Some typical values of the bandgap are 0 eV for ThRh₃, 0 eV for Ir₅Th, 0 eV for Pt₅Th, 0 eV for Ti₂Rh, 3.1 eV for Ti0.95Sb0.05O2, 3.9 eV for La₄Ti₃O₁₂, 3.0 eV for Pb₂Ti₄O₉F₂, 3.27 eV for Sr0.95Ti0.95Cu0.05O3, 3.29 eV for KTiAsO₅ and 3.1 eV for Bi₁₂TiO₂₀.